ScCuS₂ possesses a gap of about 2.05 eV. GeV₄S₈ (F-43m) and Tl₃SbS₃ have gaps of 0.3 and 1.8 eV, respectively. Another example is Bi2Te1.584S1.416, with a gap of 0.2 eV.